Table 8. Band gap of some solids
Material	E_g (eV)
AgGaSnSe₄	1.7
CaSnN₂	2.3
Rb₂Sn₂S₈	2.16
Cs₂SnGeBr₆	1.9
Ba₃SnSb₂Se₈	0.97
Cs2SnCl5.11Br0.89	4.42
tin(II) bromide (SnBr₂)	3.4
BaZr0.8Sn0.2O3	4.5
Nb₃Sn₂	0
CeNi₂Sn₂	0